As0.7P0.3
Band gap: 0.28 eV

Cs5P5Se12
Band gap: 2.17 eV

tin hexaselenohypodiphosphate
Band gap: 1.73 eV

silicon phosphide (SiP)
Band gap: 1.71 eV

BaGe7P12
Band gap: 1.6 eV

NaB3P2S10
Band gap: 3.42 eV